Gap
- Pb0.9Cd0.1I2: 2.4 eV
- Zn0.1Cd0.9Te0.1S0.9: 2.16 eV
- CsCuCe2S6: 2.0 eV
- KCeSiS4: 2.68 eV
- CeO2: 3.2 eV
- CeScO3: 2.91 eV
- CeIrGe3: 0 eV
- Ce5Si3: 0 eV
- CeIr2B2: 0 eV
- Ce: 0 eV